Bi₁₂O₁₅Cl₆ is a semiconductor with a band gap of about 2.54 eV. Triniobium octachloride's band gap is 1.12 eV. Take the band gap of Gd₂CCl₂ to be 0.39 eV. The accepted value for the band gap of caesium nickel chloride is 3.51 eV. CsPbBrCl₂ is a semiconductor. Its band gap is 2.88 eV. InSb₂S₄Cl is known to have a band gap of 1.8 eV.